LaCd3P3 is a semiconductor whose bandgap is 0.73 eV.

Going from copper cadmium tin selenide (Cu2CdSnSe4) to C2H8CdI2N4S2, the bandgap rises from 0.94 eV to 3.83 eV.

What is the bandgap of cadmium thiogallate? It is 3.44 eV.